LaScO3 has a 6.0 eV forbidden gap. BiOIO3 is a wide-gap material with a forbidden gap of 3.2 eV.